What is the band gap of Ti3N4? It is about 0.93 eV.

ZrN has no band gap: it is a metal.